formula	value (experimental) [A per unit Hf mole fraction]
Ta (Im-3m, polycrystal): Initial slope da/dx of the cubic lattice constant of bcc Ta(1-x)Hf(x) with Hf atomic fraction x, at low Hf content (positive: Hf expands the lattice; uncertainty 0.007)	0.271